Band gap
- EuPd₂Sb₂: 0 eV
- EuMn₂P₂: 0.68 eV
- ZnEuGeS₄: 2.26 eV
- Eu(CdP)₂: 1.23 eV
- CsEuBr₃: 2.9 eV
- C₁₆H₂₂Br₆F₂N₂Sn: 2.58 eV
- AlF₃: 11.0 eV
- PbVO₂(SeO₃)F: 2.69 eV
- C₂₈H₂₀F₄N₆: 0.81 eV
- GaF₃: 9.8 eV